Band-gap energy
- Al(FeB)2: 0 eV
- Al2La: 0 eV